LaHfO₂N possesses a band gap of 3.35 eV. How wide is the band gap in LaOCuSe? It's approximately 2.8 eV.